Reported measurements

| compound | bulk modulus [GPa], experimental |
|---|---|
| MnHO2 (P21/c, powder) | 82.2 |
| Si (Fd-3m) | 97.8 |
| SrH2 (P63/mmc, extrapolated to zero pressure from above about 7 GPa, at room temperature, by x-ray diffraction under compression, on a powder) | 42.4 |
| Co3V2O8 (Cmce, powder) | 127 |
| WP2 (Cmc21) | 234 |
| Fe7C3 (P63mc, powder, hexagonal, ferromagnetic, 300 K) | 186 |
| TlBiS2 (R-3m, powder) | 37.65 |
| FeCo (Pm-3m, 300 K) | 188 |